LaPt is a metallic conductor, and has no forbidden gap. What is the forbidden gap of La3Ru8B6? It has none, as it is a metal. La3Pt4 is metallic, so its forbidden gap is 0 eV. Eg(LiLaMgWO6) = 3.7 eV. The forbidden gap in La5Cu6.33O4S7 amounts to 2.0 eV. What is the forbidden gap of LaI3? It is about 3.3 eV.